Values from experiment

Q: What unit cell has been measured for H5C4NO2 (Pbca, 135 K)?
A: a = 7.37 Å, b = 9.55 Å, c = 12.85 Å, 9.4 Å³ per atom.

Task: give the experimental result for LaOs2Al9.74 (Cmcm).
Answer: unit cell b = 10.27 Å

Q: What unit cell has been measured for C (P63/mmc, hexagonal graphite, 300 K)?
A: a = 2.46 Å, c = 6.71 Å.

Q: What unit cell has been measured for Bi2O3 (P-4b2)?
A: a = 7.74 Å, c = 5.63 Å, 16.9 Å³ per atom.

Q: What unit cell has been measured for H11C4NO10 (P-1, 298 K)?
A: 9.0 Å³ per atom.

Task: give the experimental result for SnSe2 (P-3m1).
Answer: unit cell a = 3.81 Å, c = 6.13 Å, 25.6 Å³ per atom

Q: What unit cell has been measured for PuPd3 (Pm-3m)?
A: a = 4.08 Å, 16.9 Å³ per atom.

Q: What unit cell has been measured for ThP2O9 (Pbca)?
A: a = 8.79 Å, b = 9.2 Å, c = 18.64 Å, 15.7 Å³ per atom.

Task: give the experimental result for C9H10Br3NO (P-1, 150 K).
Answer: unit cell 11.2 Å³ per atom

Task: give the experimental result for LaSb3Pd (Pbcm, 298 K).
Answer: unit cell a = 12.92 Å, b = 6.34 Å, c = 12.5 Å, 25.6 Å³ per atom

Q: What unit cell has been measured for LiH7C5N2O4 (P21/c, 293 K)?
A: 10.0 Å³ per atom.

Task: give the experimental result for CrCoP (Pnma).
Answer: unit cell a = 5.76 Å, b = 3.55 Å, c = 6.68 Å

Q: What unit cell has been measured for Sm3Pd6Sb5 (Pmmn, polycrystal)?
A: a = 4.42 Å, b = 13.37 Å.

Task: give the experimental result for PrScGe (I4/mmm, powder, 295 K).
Answer: unit cell a = 4.33 Å, c = 15.89 Å

Task: give the experimental result for Mg0.956Fe2.044O4 (Fd-3m, 296 K).
Answer: unit cell a = 8.38 Å

Task: give the experimental result for ErSi1.67 (P6/mmm).
Answer: unit cell a = 3.8 Å, c = 4.09 Å

Q: What unit cell has been measured for HoH6S2NO9 (P21/c, 296 K)?
A: 10.1 Å³ per atom.

Task: give the experimental result for La2O3 (P-3m1, powder).
Answer: unit cell a = 3.93 Å, c = 6.14 Å

Task: give the experimental result for CoCrFeMnNi (Fm-3m, fcc solid solution).
Answer: unit cell a = 3.59 Å

Q: What unit cell has been measured for Sc3PbB (Pm-3m)?
A: a = 4.62 Å.

Task: give the experimental result for C2H2N (P21, 120 K).
Answer: unit cell 9.9 Å³ per atom

Q: What unit cell has been measured for Y2Si2O7 (P21/m)?
A: 12.8 Å³ per atom.

Task: give the experimental result for AlCuO2 (P63/mmc).
Answer: unit cell a = 2.86 Å, c = 11.29 Å, 10.0 Å³ per atom

Q: What unit cell has been measured for C6H9CdCl2N3S (P-1, 150 K)?
A: 12.2 Å³ per atom.